Be22W has an energy gap of 0 eV. It is a metal.

ReBe22 has an energy gap of 0 eV. It is a metal.

The conduction band of BeGeN2 lies about 4.9 eV above its valence band.

PuBe13 has an energy gap of 0 eV. It is a metal.

The valence and conduction bands of KBe2BO3F2 are separated by 8.43 eV.

The energy gap of Be is 0 eV, as it is metallic.

Be5Os is metallic, so its energy gap is 0 eV.

For UBe13, the energy gap is zero.

Be22Tc is a metal, with no energy gap.

Nb3Be2 is metallic, so its energy gap is 0 eV.